The valence and conduction bands of BaGe₇P₁₂ are separated by 1.6 eV. The band gap of Ba₃Ir₄Ge₁₆ is 0 eV, as it is metallic. The accepted value for the band gap of Cs₂ZnGe₃S₈ is about 3.32 eV. ZnGeP₂ is a semiconductor whose band gap is 2.2 eV. The band gap of Cr₂Ge₂Te₆ is 0.6 eV. The band gap of Nb₅Ge₃ is 0 eV, as it is metallic. What is the band gap of Cs₂ZnGe₃Se₈? It is 2.31 eV. UCo₂Ge₂ is a metal (Eg = 0 eV). How wide is the band gap in Bi₄Ge₃O₁₂? It's 4.1 eV. The band gap in Gd₂O₃ amounts to 5.3 eV.